Reported measurements

- Ba3(SiAs2)2 (C2/c): unit cell (experimental) a = 9.538 Å, b = 17.425 Å, c = 7.701 Å
- CuSe2 (Pnnm): unit cell (experimental) a = 5.023 Å, b = 6.196 Å, c = 3.747 Å
- HoAl7Au3 (R-3c): unit cell (experimental) a = 8.006 Å, c = 20.909 Å, 17.58 Å³ per atom
- C20H21NO2 (P-1, 130 K): unit cell (experimental) 8.81 Å³ per atom